Reported measurements

Mo0.96Zr0.04B2 (P6/mmm, McMillan) was studied experimentally, and its electron–phonon coupling constant equals 0.555.